CdSnP₂ is a semiconductor whose band gap is 1.17 eV.

Another example is ZnSnP₁₄, with a band gap of 1.6 eV.

It takes approximately 1.0 eV to lift an electron across the band gap of RhP₂.

Another example is LiMgP, with a band gap of 2.43 eV.

How wide is the band gap in LaPO₄? It's 8.7 eV.

HfRuP is metallic, so its band gap is 0 eV.

The accepted value for the band gap of PdPAs is 0.45 eV.

Another example is Cs₂InP₂S₇, with a band gap of 3.24 eV.

AlPO₄ exhibits a band gap of around 8.1 eV.

ZnPS₃ is a wide-gap material with a band gap of approximately 3.4 eV.